Band gap
- Cs3Sb0.96Bi1.04Cl9: 2.83 eV
- LaPdBi: 0.05 eV
- CaBi₄Ti₄O₁₅: 3.36 eV
- Cs₂KBiCl₆: 3.35 eV
- Bi₂Pt: 0 eV
- AgBiSe₂: 0.6 eV
- Ge(BiTe₂)₂: 0.2 eV
- BiNiO₃: 1.1 eV
- KPbBiSe₃: 0.58 eV
- Ca₃Pd₄Bi₈: 0 eV